Bandgap
- LaVO3: 1.1 eV
- BaZr0.84Fe0.16O3: 3.0 eV
- LaScO3: 6.0 eV
- SrCrO4: 2.44 eV
- CdTiO3: 2.8 eV
- TiO2 (rutile): 3.0 eV